CdGeP2 exhibits an energy gap of 1.8 eV. Ba2CdTeO6 has a wider energy gap (3.3 eV) than SrCd2P2 (1.29 eV). Cd0.5Ca0.5O (E_g = 2.83 eV) is a semiconductor. The valence and conduction bands of AgCd2GaSe4 are separated by about 1.7 eV. For CdMo6S8, the energy gap is zero. Zn0.11Cd0.89Se is a semiconductor. Its energy gap is 1.82 eV. It takes approximately 1.77 eV to lift an electron across the energy gap of BaCdGeSe4. Cd3Mg is a metal (E_g = 0 eV). CdAs2 exhibits an energy gap of approximately 1.0 eV.